The accepted value for the energy gap of BaLa2ZnO5 is approximately 4.7 eV. BaFe2(PO4)2 is a semiconductor. Its energy gap is 1.5 eV. What is the energy gap of Ba4Ge3S9Cl2? It is around 2.91 eV. Eg(Ba2Ca(BO2)6) = 6.97 eV.